Measured properties

As measured, Mn2SiS3Se (Pnma, olivine, orthorhombic, 300 K) is found to have a unit cell of a = 12.86 Å, b = 7.527 Å, c = 6.009 Å.
As measured, Ir0.5Rh0.5 (Fm-3m) is found to have a unit cell of a = 3.825 Å.
La2In8Ir (P4/mmm, 293 K) was studied experimentally, and its unit cell equals a = 4.706 Å, c = 12.312 Å, 24.79 Å³ per atom.
As measured, CsZnSb (P63/mmc, 100 K) is found to have a unit cell of c = 11.925 Å.